Table 6. Band gap of some solids
Material	$E_g$ (eV)
Sn3Se5S	1.41
CdS (wurtzite)	2.42
ZrSSe	1.46
Ce6Si4S17	2.56